LaS0.513Se0.487F
Energy gap: 2.35 eV

Ce3Cl(SiS4)2
Energy gap: 2.77 eV